Laboratory data

## Sn4BRh6 (P63/mmc)
Experimental results
unit cell: a = 5.6 Å, c = 13.675 Å, 16.88 Å³ per atom

## SrAuSb (P63/mmc)
Experimental results
unit cell: a = 4.677 Å, c = 8.696 Å